Laboratory data

formula, source, unit cell
CsSnCl3 (Pm-3m), experimental, "a = 5.5 Å, 33.3 Å³ per atom"
NaInI4 (P21/c), experimental, 42.3 Å³ per atom
ZrMo2 (Fd-3m), experimental, "a = 7.58 Å, 18.1 Å³ per atom"
Fe2N (P-31m), experimental, "a = 4.79 Å, c = 4.42 Å, 9.7 Å³ per atom"
"Ba2H14Cl4O15 (C2/c, 150 K)", experimental, 11.4 Å³ per atom
Ca5B3O9F (Cm), experimental, "a = 8.13 Å, b = 16.05 Å, c = 3.54 Å"
"CuC2S2(OF)6 (P-1, powder)", experimental, a = 4.99 Å
K2MnS2 (Ibam), experimental, "a = 6.93 Å, b = 12.64 Å, c = 6.18 Å, 27.1 Å³ per atom"
"Ag3As0.5662Sb0.4338S3 (R3c, 299 K)", experimental, "a = 10.92 Å, c = 8.71 Å"
KHCN2 (P212121), experimental, "a = 7.09 Å, b = 9.01 Å, c = 9.09 Å, 14.5 Å³ per atom"
"SrAg2Si2 (I4/mmm, powder)", experimental, "a = 4.38 Å, c = 10.46 Å"
"C14H10N2 (P21/c, 296 K)", experimental, "a = 10.76 Å, b = 5.6 Å, c = 8.33 Å"
GdIn (P4/mmm), experimental, "a = 3.83 Å, c = 3.64 Å, 26.7 Å³ per atom"
CaGeO3 (P-1), experimental, b = 7.55 Å
Ba4GeAs4 (P-43n), experimental, "a = 13.42 Å, 33.6 Å³ per atom"
"KEuTiO4 (P-421m, powder)", experimental, "a = 5.43 Å, c = 13.02 Å"
Co2AlO4 (Fd-3m), experimental, a = 8.1 Å
LiCa2Si3 (Pnnm), experimental, "a = 10.5 Å, b = 11.24 Å, c = 4.39 Å, 21.6 Å³ per atom"
FeC3SeO3 (P-1), experimental, 17.6 Å³ per atom
"Co0.5Fe0.5Ge (P213, film)", experimental, a = 4.66 Å
"RbSnF3 (P21/c, 296 K)", experimental, 20.6 Å³ per atom
"Pt0.75Ag0.25 (Fm-3m, nanostructure)", experimental, a = 3.96 Å
Mn2GeO4 (Pbam), experimental, "a = 5.26 Å, b = 9.27 Å, c = 2.95 Å"
"ZrO2 (P42/nmc, powder)", experimental, "a = 3.6 Å, c = 5.16 Å"